{"formula": "MnIn2O4 (Fd-3m, powder, 295 K): Mn-on-In antisite population: Mn atoms on the octahedral 16d (In) sites per formula unit (two such sites, so about 10% of them) in as-made MnIn2O4 powder of refined composition Mn1.12In1.88O4; it includes excess Mn as well as inversion, and is a site occupancy, not an energy", "source": "experimental", "value [Mn atoms per formula unit]": 0.196}